{"formula": "Ni3Sn (Fm-3m)", "source": "lab-measured", "unit cell": "a = 5.98 Å, 13.37 Å³ per atom"}
{"formula": "NdRu4P12 (Im-3)", "source": "lab-measured", "unit cell": "a = 8.036 Å"}
{"formula": "Tl4CdI6 (P4/mnc)", "source": "lab-measured", "unit cell": "a = 9.222 Å, c = 9.603 Å, 37.12 Å³ per atom"}
{"formula": "Nb5N6 (P63/mcm)", "source": "lab-measured", "unit cell": "a = 5.193 Å, c = 10.38 Å, 11.02 Å³ per atom"}